PbBi4Te7
Band gap: 0.2 eV

Zn3Ga2Te6
Band gap: 1.53 eV

Cd0.9766Zn0.0234Te
Band gap: 1.51 eV

Pt3Te4
Band gap: 0 eV

Mo6Te6I2
Band gap: 0 eV

TmTe
Band gap: 0.3 eV